Measured properties

| formula | unit cell, experimental |
|---|---|
| Zn2NBr0.62I0.38 (Pnma, 293 K) | a = 6.249 Å, b = 6.164 Å, c = 7.824 Å |
| HC6OF5 (P21/c, 130 K) | 11.60 Å³ per atom |
| NaNbO3 (Pmmn) | a = 7.857 Å, b = 7.867 Å, c = 15.728 Å, 12.15 Å³ per atom |
| Cs2GeF6 (Fm-3m) | a = 8.99 Å, 20.18 Å³ per atom |
| TbI3 (R-3, powder) | a = 7.526 Å |
| K2C2O4 (Pbam) | a = 10.912 Å, b = 6.116 Å, c = 3.44 Å |
| UPd2Al3 (P6/mmm, powder, 295 K) | a = 5.369 Å, c = 4.19 Å |
| Ge3Pb5O11 (P3) | a = 10.19 Å, c = 10.624 Å, 16.76 Å³ per atom |
| ErGa0.41Si1.43 (Imma, 120 K) | a = 3.965 Å, b = 4.021 Å, c = 13.424 Å |
| Al2O3 (R-3c, corundum, 300 K) | a = 4.754 Å, c = 12.982 Å |
| CuFe0.9486Mn0.0514O2 (R-3m, 3-layer polytype) | a = 3.034 Å, c = 17.135 Å |
| PrCu3Ru4O12 (Im-3, powder, 295 K) | a = 7.463 Å |
| Rb4Zn7As7 (Cmcm, 173 K) | a = 4.188 Å, b = 24.844 Å, c = 17.606 Å, 25.44 Å³ per atom |
| SmN (Fm-3m, powder) | a = 5.035 Å |
| Ti(CoO2)2 (Fd-3m, 295 K) | a = 8.454 Å |
| Ga7Pd3 (Im-3m) | a = 8.772 Å |